Consider RuSi, which has a band gap of 0.26 eV. Er₂Al₃Si₂ has no band gap: it is a metal. Ba0.35Sr0.65Si2 is a semiconductor. Its band gap is 1.15 eV. Na₆Si₃S₈O is characterized by a band gap of about 3.57 eV.